What is the bandgap of Ti₇₅Nb₂₅? It has none, as it is a metal. Nb₂CS₂ is a metal (E_g = 0 eV). NaCu₅S₃'s bandgap is around 0.49 eV. Na₂In₂SiS₆ exhibits a bandgap of 3.27 eV. What is the bandgap of Na₂CaV₄O₁₂? It is 2.92 eV. Na₂SrSnS₄ is known to have a bandgap of about 3.12 eV.